CsLiMoO4 has a wider gap (4.2 eV) than Na2Te3Mo3O16 (2.95 eV).

Mo8Ga41 is metallic, so its gap is 0 eV.

What is the gap of Mo2Re? It has none, as it is a metal.

TlMo6Se8 is a metal, with no gap.

InSbMoO6 is a semiconductor with a gap of 2.9 eV.